Values from experiment

| composition | value [T], lab-measured |
|---|---|
| Fe2O3 (R-3c, film, 15 nm, (0001) face): Average 57Fe magnetic hyperfine field (a measure of the ordered Fe moment) at room temperature in a 15 nm thick (0001) hematite film, antiferromagnetic with spins in the film plane | 51.7 |
| Ni (Fm-3m, 295 K): Magnitude of the magnetic hyperfine field at the 61Ni nucleus in ferromagnetic Ni at 100 GPa and room temperature (it rises on compression, from 6.90 T at ambient pressure) | 8.85 |
| Mn(GaSe2)2 (I-4, polycrystal, 2 K): Saturation field of antiferromagnetic MnGa2Se4 at 2 K: the applied magnetic field at which the spin-flop phase gives way to the forced ferromagnetic state, with all Mn spins parallel | 20.7 |
| Co (P63/mmc, film, 295 K): Room-temperature saturation magnetization (mu0*Ms) per unit Co volume, induced Pd moment included, of a close-packed Co/Pd multilayer with 4 Å Co (about 2 planes) and 18 Å Pd (about 8 planes) per period; pure Co has 1.76 T | 2.7 |
| Sr2CrReO6 (Fm-3m, film, 20 K): Uniaxial magnetic anisotropy field under 0.9% tensile (001) biaxial strain (c/a = 0.991); negative means the moment's easy axis is out of plane, along [001]; the nearly unstrained film (c/a = 1.007) has +18.1 T with an in-plane easy axis | -11 |
| Ni (Fm-3m, film, 10 nm, 295 K): Room-temperature saturation magnetisation mu0*Ms with all Ni replaced by Co (x = 1, still fcc) in a series of 10 nm Ni1-xCox films; it rises almost linearly with x from 0.51 T in pure Ni | 1.77 |